Measured properties

## Cu2O (Pn-3m, film, 140 nm, UV-vis absorption)
Experimental results
optical gap: 2.03 eV

## Cs3Bi0.4Sb1.6Br9 (P-3m1, absorption edge)
Experimental results
optical gap: 2.47 eV

## Cs3Bi2Br4.44I4.56 (P-3m1, diffuse reflectance)
Experimental results
optical gap: 2.13 eV

## LiAsSe2 (Cc, at an unstated temperature)
Experimental results
optical gap: 1.06 eV

## Y2O3 (Ia-3, film, cubic (C-type), optical absorption)
Experimental results
optical gap: 5.76 eV

## Li2In2SiS6 (Cc, at an unstated temperature)
Experimental results
optical gap: 3.61 eV

## C16H24Br2Cl2CuN2 (C2, ligand-to-metal charge-transfer edge)
Experimental results
optical gap: 2.09 eV

## Sr2Sb2O7 (Imma, from a Tauc plot, at an unstated temperature, by diffuse reflectance, on a powder)
Experimental results
optical gap: 4.3 eV